Some typical values of the band-gap energy are 5.8 eV for hafnium dioxide, 0 eV for CuGe₂Hf, 1.89 eV for BaHf0.365Zr0.635S3, 0 eV for Hf₅Ge₃, 0.1 eV for Hf0.3Ti0.7Se2 and 1.5 eV for NaHfCuS₃.